CoNiSn (P63/mmc) by measurement -> unit cell a = 4.12 Å, c = 5.208 Å, 12.76 Å³ per atom
H8C5S2O3 (P21/c, 150 K) by measurement -> unit cell 11.37 Å³ per atom